The accepted value for the forbidden gap of CaLa2Ti3O10 is 3.4 eV.

Ca0.95Mn0.05MoO4 possesses a forbidden gap of about 3.76 eV.

With a forbidden gap of around 4.0 eV, BaO is a wide-gap material.

MoO3 exhibits a forbidden gap of about 3.0 eV.

Going from TiO2 (rutile) to Pb0.67La0.22TiO3, the forbidden gap rises from 3.0 eV to 3.26 eV.